Pentasilver orthoperiodate (Ag₅IO₆) is a semiconductor whose band gap is around 1.4 eV.

The valence and conduction bands of Cs₂NaScI₆ are separated by 3.1 eV.

Germanium diiodide and Cs₂PbI₂Cl₂ have band gaps of 2.59 and 3.04 eV, respectively.